Ce₃Sn
Energy gap: 0 eV

SnWO₄ (α)
Energy gap: 1.7 eV

Cs2SnBr4.25Cl1.75
Energy gap: 3.33 eV

SnS1.6Se0.4
Energy gap: 1.9 eV